Consider Cu3YTe3, which has a bandgap of 0.72 eV. Take the bandgap of YH3 to be 2.45 eV. The bandgap of Y3GaO6 is 5.49 eV. How wide is the bandgap in Xe? It's approximately 9.3 eV. Consider Ba2CoWO6, which has a bandgap of 2.46 eV. The bandgap of WO3 is approximately 2.7 eV.